The band gap of BiFeWO6 (2.35 eV) is narrower than that of Ba1.25Sr0.75ZnWO6 (3.34 eV).

How wide is the band gap in WS2? It's approximately 1.35 eV.

For Ba2CoWO6, the band gap is approximately 2.46 eV.

WC is a metallic conductor, and has no band gap.

The band gap of W5SiB2 is 0 eV, as it is metallic.